Re2Zr has no forbidden gap: it is a metal. What is the forbidden gap of Re3Si5Y2? It has none, as it is a metal. Bi3Re3O11 is a metal ($E_g$ = 0 eV). Re has no forbidden gap: it is a metal.